Reported measurements

According to lab measurements, Ba2YRuO6 (Fm-3m, powder, 2.8 K) has a unit cell of a = 8.324 Å.